The conduction band of Ba3Si6O12N2 lies 5.25 eV above its valence band. Consider C5H6ClN3O2, which has a band gap of 2.87 eV. Sodium nitrite's band gap is approximately 3.14 eV. For Li0.02Mg0.99Zr0.99N2, E_g = 2.0 eV. The band gap of indium(III) nitride (0.7 eV) is narrower than that of cuprous thiocyanate (CuSCN) (3.5 eV).